Nb5SiB2 has no band gap: it is a metal.

Ba0.42Sr0.58Si2 is a semiconductor with a band gap of approximately 1.17 eV.